Table 2. Gap of some solids
Material	E_g (eV)
Si0.096Ge0.882Sn0.022	0.74
K3GeS3(OH)(H2O)	3.7
Ca3GeO	0.8
Li0.9Zn0.1Ge1.9Ga0.1N3	3.72